{"formula": "EuCuAs (P63/mmc, powder)", "source": "measured", "unit cell": "a = 4.253 Å, c = 8.261 Å"}
{"formula": "Na2H4WO6 (Pbca, 295 K)", "source": "measured", "unit cell": "a = 8.482 Å, b = 10.595 Å, c = 13.856 Å, 11.97 Å³ per atom"}
{"formula": "C8H7N5O2 (Cc, 298 K)", "source": "measured", "unit cell": "10.28 Å³ per atom"}
{"formula": "CrB4 (Immm, 293 K)", "source": "measured", "unit cell": "a = 2.872 Å, b = 4.748 Å, c = 5.486 Å, 7.48 Å³ per atom"}
{"formula": "TaPt2 (Cmcm)", "source": "measured", "unit cell": "a = 8.403 Å, b = 4.785 Å, c = 4.744 Å, 15.90 Å³ per atom"}
{"formula": "K3B6ClO10 (R3m, 296 K)", "source": "measured", "unit cell": "a = 10.075 Å, c = 8.864 Å, 12.99 Å³ per atom"}
{"formula": "PrSi2Ru (P21/m)", "source": "measured", "unit cell": "a = 4.471 Å, b = 4.056 Å, c = 8.272 Å"}
{"formula": "PrInAg2 (Fm-3m)", "source": "measured", "unit cell": "a = 7.075 Å"}